| Material | Band gap (eV) |
|---|---|
| Ti2In5 | 0 |
| TlFeTe2 | 0.42 |
| Tl2TeBr6 | 2.06 |
| TlSe | 0.74 |
| CdTl2Se4 | 0.84 |
| AgTlTe2 | 0.6 |